The band gap of Bi12SnO20 is approximately 2.86 eV.

Potassium bismuthate is known to have a band gap of 2.04 eV.

For KBe2BO3F2, the band gap is about 8.43 eV.

For Zn0.59Be0.41Se, the band gap is 3.64 eV.

The band gap of beryllium is 0 eV, as it is metallic.

The band gap of FeBe2 is 0 eV, as it is metallic.